[measured] GdPdBi (F-43m, at high temperatures, from a Curie–Weiss fit, on a single crystal): effective paramagnetic moment = 7.66 μB
[measured] CeSiRu (P4/nmm, up to 400 K, from the magnetic susceptibility, on a polycrystal): effective paramagnetic moment = 2.69 μB